The accepted value for the bandgap of Na6Pb3(PS4)4 is 2.7 eV.

Pb2V3Se5O18 has a wider bandgap (3.14 eV) than Pb19As26S58 (1.59 eV).

Dicalcium plumbide is characterized by a bandgap of around 0.46 eV.